TiGa3 has no band gap: it is a metal.

What is the band gap of Ti3SiC2? It has none, as it is a metal.